[experimental] DySi2Ni10 (P4/nmm): unit cell = a = 8.18 Å, c = 4.66 Å, 12.0 Å³ per atom
[experimental] Gd2CuTe2S2O14 (P-1, 100 K): unit cell = 13.5 Å³ per atom
[experimental] H3C3I3N2 (Pmmn, 295 K): unit cell = a = 7.24 Å, b = 8.43 Å, c = 7.23 Å, 20.0 Å³ per atom
[experimental] EuGd2O4 (Pnma, powder): unit cell = b = 3.48 Å